Table 5. Energy gap of some solids
Material	E_g (eV)
silver bismuth selenide	0.6
Cu2OSeO3	2.5
barium monoselenide (BaSe)	3.7
Na2In2GeSe6	2.47
Sr2Sb2Se3O2	1.72
titanium diselenide	0.08